Reported measurements

| formula | band gap [eV], measured |
|---|---|
| AgInSe2 (I-42d, chalcopyrite, optical absorption, 300 K) | 1.22 |
| Ti0.93Mg0.07O2 (I41/amd, nanostructure, UV-vis absorption, 295 K) | 3.13 |
| Al2CoO4 (Fd-3m, powder, diffuse reflectance) | 3.9 |
| ZnS (F-43m, film, UV/Vis transmittance) | 3.61 |
| HfO2 (P21/c, film, monoclinic, UV-vis transmission spectroscopy) | 5.6 |
| ZnCr2Se4 (Fd-3m, cubic normal spinel, optical, 300 K) | 1.28 |
| In0.35Ga0.65P (F-43m, band-edge emission peak, 300 K) | 2.1 |
| AlGa(CuTe2)2 (I-42d) | 1.42 |
| Cu2.09Zn1.06Ge0.95Se4 (I-4, diffuse reflectance) | 1.31 |
| GaAs (F-43m, film, zincblende, hyperspectral photoluminescence, 300 K) | 1.43 |
| SnS2 (P-3m1, nanostructure, optical transmittance) | 1.95 |
| Zn0.905In0.095S (P63mc, film, optical transmittance and reflectance) | 3.4 |